Table 8. Band gap of some solids
Material	Eg (eV)
magnesium germanium diphosphide	2.0
Mn₃As₂H₂₆S₈N₁₀	2.46